Gap
- K0.3MoO3: 0.15 eV
- Rb2Ba(MoO4)2: 4.4 eV
- NdMo6S8: 0 eV
- Mo0.5Tc0.5: 0 eV